AgAlP₂Se₆
Band gap: 2.42 eV

NaSc(SeO₃)₂
Band gap: 5.5 eV

KCeSe₄
Band gap: 1.59 eV

Zn0.51Mn0.49Ga2Se4
Band gap: 2.38 eV

Gd₂SnSe₅
Band gap: 1.7 eV

Nd₄Se₃O₄
Band gap: 1.87 eV